Table 1. Bandgap of some solids
Material	E_g (eV)
Ti₂AlN	0
bismuth pyrotitanate	3.0
Ti₃GaO	0
Bi0.5Na0.5TiO3	3.3